In the laboratory, LiH9C5O2 (P21/c, 100 K) shows a unit cell of 8.75 Å³ per atom.
According to lab measurements, CsCaCO3F (P-62m) has a unit cell of a = 9.3 Å, c = 4.54 Å.
In the laboratory, BaMoO4 (I41/a, powder) shows a unit cell of a = 5.56 Å.
According to lab measurements, LaYO3 (Pnma, orthorhombic perovskite, Pbnm setting) has a unit cell of a = 5.89 Å, b = 6.086 Å, c = 8.511 Å.
In the laboratory, SnS (Pnma, powder) shows a unit cell of a = 11.201 Å, b = 3.988 Å, c = 4.332 Å.
In the laboratory, Mn (I-43m) shows a unit cell of a = 8.911 Å, 12.20 Å³ per atom.
According to lab measurements, K4P21I (Cmcm) has a unit cell of a = 21.795 Å, b = 12.853 Å, c = 9.748 Å, 26.26 Å³ per atom.
According to lab measurements, Tb4FeGa9.5Ge2.5 (Im-3m) has a unit cell of a = 8.562 Å.